Table 9. Energy gap of some solids
Material	Eg (eV)
zinc aluminum selenide (ZnAl2Se4)	3.5
CsZnHoTe3	2.12
Sr(ZnN)2	1.6
MnZn(GeN2)2	2.6
ZnCdSe2	2.1
Zn3In2S6	2.81
ZnYb2S4	2.5
trizinc diphosphide	1.5
lithium zinc thiophosphate	3.38
zinc metavanadate (ZnV2O6)	2.09